Table 2. Band gap of some solids
Material	E_g (eV)
Cu2PHO5	3.2
Be0.6Zn0.4O	5.01
thallium(III) oxide (Tl2O3)	1.4
BaZr0.96Fe0.04O3	3.4
Sr5Nb4O15	4.04
Lu0.5Sc0.5FeO3	1.75